Experimental results

compound, source, unit cell
La4B4Br5 (C2/m), experimental, 25.61 Å³ per atom
"DyCoO3 (Pnma, powder, 0.25 K)", experimental, "a = 5.417 Å, b = 7.381 Å, c = 5.164 Å"
"Pb4V2(Se2O7)3 (Fdd2, 296 K)", experimental, c = 13.015 Å
YZnSi (P6/mmm), experimental, c = 3.968 Å
Li2InAg (F-43m), experimental, "a = 6.572 Å, 17.74 Å³ per atom"
ZrSi2 (Cmcm), experimental, "a = 3.72 Å, b = 14.76 Å, c = 3.67 Å, 16.79 Å³ per atom"
MnNi2Sn (Fm-3m), experimental, a = 6.053 Å
"PrFeO3 (Pnma, powder)", experimental, "a = 5.573 Å, b = 7.787 Å, c = 5.484 Å"
AgH8C4N8F (P-1), experimental, 10.10 Å³ per atom
LiMn2O4 (Fd-3m), experimental, "a = 8.24 Å, 9.99 Å³ per atom"
Na3AsSe3 (P213), experimental, a = 8.925 Å
AlSb (F-43m), experimental, "a = 6.126 Å, 28.74 Å³ per atom"
"NaAlF4 (Cmcm, 293 K)", experimental, "a = 3.612 Å, b = 14.952 Å, c = 5.269 Å, 11.86 Å³ per atom"
LiTmS2 (R-3m), experimental, "a = 3.829 Å, c = 18.48 Å"
"BaTiO3 (P4mm, film, 540 nm)", experimental, "a = 4.004 Å, c = 4.047 Å"
"C13H9NSe (P212121, 163 K)", experimental, "a = 5.888 Å, b = 8.761 Å, c = 20.308 Å, 10.91 Å³ per atom"
"MgTiO3 (R-3, powder)", experimental, "a = 5.057 Å, c = 13.903 Å"
PuB6 (Pm-3m), experimental, a = 4.113 Å
YbTe (Fm-3m), experimental, "a = 6.366 Å, 32.25 Å³ per atom"
Ti1.05Cr1.95 (Fd-3m), experimental, a = 6.939 Å
"H2V3O8 (Pnma, powder, orthorhombic, Pnma setting, 4 K)", experimental, "a = 16.751 Å, b = 3.641 Å, c = 9.252 Å"
Zr3N4 (I-43d), experimental, "a = 6.74 Å, 10.94 Å³ per atom"
"AgH5C4N2 (P21/c, 293 K)", experimental, 8.93 Å³ per atom
"ZrH12C6S3Cl4 (P21/c, 150 K)", experimental, 12.94 Å³ per atom